Band gap
- Cu₂GeS₃: 1.59 eV
- Cu2.09Zn1.06Ge0.95Se4: 1.31 eV